The band gap is 6.5 eV for zirconium silicate, 0 eV for CaPtSi3, 2.0 eV for triboron silicide, 0 eV for TaReSi, 0.2 eV for RuSi0.5Ge0.5, 5.05 eV for silicon nitride (Si3N4), 0 eV for Lu2Fe3Si5, 0 eV for Ta3Si, 2.63 eV for AgGaSiSe4 and 0 eV for CFe2Si2Y2.